Table 7. Bandgap of some solids
Material	$E_g$ (eV)
Hg3AsSe4Br	2.1
SnS1.6Se0.4	1.9